The band gap of Ag₄Ge is 0 eV, as it is metallic. Ag₆PS₅Br possesses a band gap of 1.95 eV. AgNbO₃ ($E_g$ = 2.8 eV) is a semiconductor. Nb₃Ag has a band gap of 0 eV. It is a metal. $E_g$(AgBi₃S₅) = 0.6 eV. AgAl0.2Ga0.8O2 exhibits a band gap of 2.31 eV.